[measured] ZnNi (Pm-3m): Lattice constant c of the tetragonal P4/mmm (AuCu-type) form of NiZn, along the axis on which Ni and Zn layers alternate (one Ni and one Zn layer per repeat; the stretched edge of the CsCl-type cube): value = 3.214 A
[measured] SiO2 (P3221): Lattice constant c of alpha-quartz under 9.89 GPa of hydrostatic compression; it shrinks from 5.40427 A at ambient pressure: value = 5.2079 A
[measured] Sn4Au (Ccce, powder): Lattice constant a (in the layer plane) of AuSn4 refined in the Aea2 structure (space group 41, layers stacked along c); the value itself, not a change from Ccce. The same powder pattern fitted Aea2 better than Ccce (Rwp 6.76 against 12.1): value = 6.525 A
[measured] TiSi2 (Cmcm, film): Mean Zr-Si bond length over the ten Si neighbours of a Zr atom in C49 TiSi2 with 20% of the Ti replaced by Zr (±0.01 Å); shorter than the 2.80 Å measured in a pure ZrSi2 film: value = 2.74 A